Another example is Tl4PbTe3, with a band gap of 0.19 eV. SrGa2Te4 is a semiconductor with a band gap of approximately 0.93 eV. The valence and conduction bands of K6CdTe4 are separated by 2.51 eV. Going from Bi2Te2S to MnTe, the band gap rises from 0.22 eV to 1.3 eV. For Sc6RhTe2, the band gap is zero.